Na3CuSnSe4
Band-gap energy: 2.07 eV

YCuTe2
Band-gap energy: 0.6 eV

Cu2ZnSiTe4
Band-gap energy: 1.47 eV

CuAlGaO4
Band-gap energy: 1.87 eV

Sr2ZnCu2(SeO)2
Band-gap energy: 2.16 eV

CuY3GeS7
Band-gap energy: 2.12 eV